composition	unit cell (measured)
ZnH10C4N6Cl2O4 (P21/c)	10.23 Å³ per atom